Sr2MoO4 has no band gap: it is a metal. The band gap in Zn2In2O5 amounts to around 2.9 eV. It takes approximately 3.5 eV to lift an electron across the band gap of CsZn0.25W1.75O6. The band gap in strontium hafnium oxide (SrHfO3) amounts to 6.1 eV. E_g(scandium niobate) = 4.8 eV. For erbium manganite, the band gap is 1.6 eV.